Another example is AgCdAsS3, with a band gap of 2.2 eV.

Silver bismuthate (AgBiO3) has a 0.87 eV band gap.